Zirconium tritelluride has a gap of 0 eV. It is a metal.

Take the gap of lead telluride (PbTe) to be 0.31 eV.

With a gap of 1.51 eV, Cd0.9766Zn0.0234Te is a semiconductor.

Diantimony tritelluride (Sb₂Te₃)'s gap is about 0.3 eV.

Sn1.03Te's gap is around 0.21 eV.

Ag₂GeTe₃ exhibits a gap of 0.25 eV.

Cr₂Ge₂Te₆ is characterized by a gap of approximately 0.6 eV.

Calcium monotelluride is a wide-gap material. Its gap is approximately 4.1 eV.

Another example is rubidium hexaiodotellurate (Rb₂TeI₆), with a gap of 1.43 eV.

For Bi2Te1.6S1.4, E_g = 0.2 eV.